LaRuSn₃
Band gap: 0 eV

LaCd₃P₃
Band gap: 0.73 eV

LaNi₂
Band gap: 0 eV

La₃LuSe₆
Band gap: 1.26 eV

dilanthanum trisulfide
Band gap: 2.8 eV

lanthanum chromium oxide (LaCrO₃)
Band gap: 3.21 eV